Reported measurements

Experiment gives BaV2O6 (C222, 298 K) a formation enthalpy of -2280 kJ/mol.

Experiment gives NbB2 (P6/mmm, 298 K) a formation enthalpy of -219 kJ/mol.

Experiments find that YGa (Cmcm, powder) has a formation enthalpy of -140 kJ/mol.

Experiment gives PbCl2 (Pnma) a formation enthalpy of -359 kJ/mol.